Table 5. Bandgap of some solids
Material	E_g (eV)
Ba₃Si₆O₁₂N₂	5.25
BaCuTeF	2.3
BaGa₂SiSe₆	2.88
BaBrI	5.58
barium yttrium tantalate	4.6
Ba₃SiSe₅	2.58
BT4 (BaTi₄O₉)	3.7
Ag₂BaSiS₄	2.2
Ba₂As₂Se₅	1.45
barium titanium selenide	0.2